| Material | Eg (eV) |
|---|---|
| RuSb₂Te | 1.2 |
| NaSbTe₂ | 0.47 |
| Sr₂NiTeO₆ | 3.71 |
| Sr2Ni0.4Zn0.6TeO6 | 3.86 |